Going from CuPbAsS3 to EuCu2SiS4, the bandgap rises from 1.33 eV to 2.36 eV. SrCdSiS4 is a wide-gap material. Its bandgap is 3.61 eV. Take the bandgap of K2SnAs2S6 to be 1.89 eV. The bandgap in Cu3NbS3.4Se0.6 amounts to 2.44 eV. For ScTlS2, Eg = 1.51 eV. MgEr2S4 exhibits a bandgap of around 2.38 eV. The conduction band of Li2In2GeS6 lies 3.45 eV above its valence band. The bandgap in P2Pd3S8 amounts to 2.12 eV. Ta2NiS5 is characterized by a bandgap of about 0.27 eV.